The bandgap of MnFeCoGe is 0 eV, as it is metallic. Consider LiMn2O4, which has a bandgap of 1.2 eV. MnAl3 is a metallic conductor, and has no bandgap. Li2MnSnSe4's bandgap is approximately 2.03 eV.